TlBiS2 has a 0.4 eV energy gap. BaZr0.999Bi0.001O3 is known to have an energy gap of 4.9 eV.